The band gap of CsAu(IO₃)₄ is approximately 2.6 eV.

How wide is the band gap in PbSbO₂Br? It's about 2.67 eV.

The band gap of Y₂Ir₂O₇ (0.4 eV) is narrower than that of NaAl₁₁O₁₇ (6.0 eV).

CsNdTa₂O₇ exhibits a band gap of around 4.4 eV.

Consider Lu0.5Tm0.5VO4, which has a band gap of 3.66 eV.